compound, source, electron–phonon coupling constant
"Pb1.8Bi0.2Pd (I4/mcm, McMillan)", experimental, 0.69
"Ti0.1433Hf0.1433Ta0.1433Nb0.57 (Im-3m, McMillan)", experimental, 0.85
"In0.973Te (Fm-3m, McMillan)", experimental, 0.64
"La2InNi2 (P4/mbm, McMillan)", experimental, 0.46
"Tc (P63/mmc, McMillan)", experimental, 0.65
"Ta (Im-3m, tunnelling)", experimental, 0.78
"KBi2 (Fd-3m, McMillan)", experimental, 0.77